The bandgap in potassium chloride (KCl) amounts to about 8.5 eV. The bandgap of K₆CdTe₄ is 2.51 eV. K₃Ta₂S₁₁ (Eg = 2.21 eV) is a semiconductor. K(NiSe)₂ is a metal (Eg = 0 eV). Potassium tetratitanate (K₂Ti₄O₉) is a wide-gap material. Its bandgap is 3.54 eV. NaK₃Sn₃Se₈ is a semiconductor with a bandgap of around 2.2 eV.